naphthalene
Band gap: 5.0 eV

yttrium trihydride (YH₃)
Band gap: 2.45 eV